Bandgap
- BaZr0.96Fe0.04O3: 3.4 eV
- Ba2ScTaO6: 4.66 eV